Bandgap
- tricalcium dinitride: 1.55 eV
- Ca2CdTeO6: 3.9 eV